## La (Fm-3m)
Experimental results
Debye temperature: 140 K

## Re (P63/mmc)
Experimental results
Debye temperature: 430 K

## LuCuAs2 (P4/nmm, polycrystal, calorimetric)
Experimental results
Debye temperature: 215 K

## Ba0.92Ni4Sb6.7Sn5.3 (Im-3, 99% dense, elastic)
Experimental results
Debye temperature: 270 K

## FeNi (Fm-3m, elastic)
Experimental results
Debye temperature: 419 K

## CuInSe2 (I-42d, polycrystal, elastic)
Experimental results
Debye temperature: 243.7 K

## Ti0.2233Hf0.2233Ta0.2233Nb0.33 (Im-3m, calorimetric)
Experimental results
Debye temperature: 198.1 K

## TaSnS2 (P63/mmc, polycrystal, calorimetric)
Experimental results
Debye temperature: 257 K